| Crystal | Band gap (eV) |
|---|---|
| BaTi(PO4)2 | 3.8 |
| K3GeS3(OH)(H2O) | 3.7 |
| ScCuCa0.05O2 | 3.93 |
| Bi2CrO6 | 2.05 |